Values from experiment

Experiments find that BaCeSn2Se6 (Pmc21, 153 K) has a unit cell of a = 4.191 Å, b = 20.749 Å, c = 12.406 Å, 26.97 Å³ per atom.